Pd5Te is a metallic conductor, and has no bandgap. For MoH2Te2O8, E_g = 3.39 eV. With a bandgap of around 4.0 eV, Li2SnTeO6 is a wide-gap material. With a bandgap of approximately 1.8 eV, YbTe is a semiconductor. The accepted value for the bandgap of KAgTeS3 is about 2.4 eV. Take the bandgap of TeO2 to be around 3.8 eV.